EuGa2Te4 exhibits a gap of 1.1 eV. UGa3 has a gap of 0 eV. It is a metal. LiGaS2 has a wider gap (4.15 eV) than Sr2GaSbO6 (3.83 eV).